Ce2RhIn8 (P4/mmm, at 295 K, by high-pressure x-ray diffraction, on a powder) | measured | pressure derivative of the bulk modulus 3.9
As2S3 (P21/c, at room temperature, by x-ray diffraction under pressure, on a powder) | measured | pressure derivative of the bulk modulus 8.9
PbGa2S4 (Fddd, by x-ray diffraction under pressure, on a powder) | measured | pressure derivative of the bulk modulus 4.4